Measured properties

- BaRuO3 (Pm-3m, powder): Applied pressure at which the ferromagnetic order of cubic BaRuO3 is found to be fully suppressed (the highest pressure measured, so an upper bound on the critical pressure): value (measured) 8 GPa
- C6H12 (P21/c): Pressure at which monoclinic cyclohexane (phase IV, P21/n) forms from the orthorhombic phase III (Pmnn) on static compression, judged from Raman mode splittings: value (measured) 1.8 GPa
- ZnF2 (P42/mnm): Pressure at which rutile-type ZnF2 transforms on compression to the orthorhombic CaCl2-type structure (second-order ferroelastic transition tied to the soft B1g Raman mode), approximate: value (measured) 4.5 GPa
- AlHO2 (Pmn21, 295 K): Zero-pressure bulk modulus from the fall of cell volume with pressure in the P21nm phase, below about 10 GPa (second-order Birch-Murnaghan fit, K' fixed at 4): value (measured) 142 GPa